The band gap of CsSnCl0.3Br2.7 (1.87 eV) is narrower than that of cesium nonachlorodibismuthate (Cs3Bi2Cl9) (3.28 eV). Another example is Gd2CCl2, with a band gap of about 0.39 eV. The band gap in Bi2ClIO2 amounts to 1.86 eV.